The band gap is 6.26 eV in RbZn2BO3Cl2, against 3.76 eV in Sr2Ni0.8Zn0.2TeO6.

It takes 1.64 eV to lift an electron across the band gap of ZnCd4Te5.

YZnAsO's band gap is about 1.9 eV.

For ZnIn2Se4, the band gap is approximately 1.82 eV.

ZnMn2O4 has a 1.7 eV band gap.